The bandgap of Mo6Se8 is 0 eV, as it is metallic. The valence and conduction bands of WSe2 are separated by approximately 1.2 eV. Consider CsCe2CuSe4, which has a bandgap of approximately 1.55 eV. It takes 1.69 eV to lift an electron across the bandgap of Ce4Se3O4. The bandgap in BaGa2SnSe6 amounts to approximately 1.95 eV. SrZnSiSe4 is a semiconductor with a bandgap of 1.93 eV.